CsPbBr0.3Cl2.7 is characterized by a band gap of 2.86 eV. For K2Pb3C3O9F2, Eg = 4.32 eV. The conduction band of Pb2Pd(SeO3)2Cl2 lies around 1.96 eV above its valence band. Pb4SeBr6 has a 1.6 eV band gap. The conduction band of PbCl2 lies 4.88 eV above its valence band. TlPbI3 has a 2.3 eV band gap.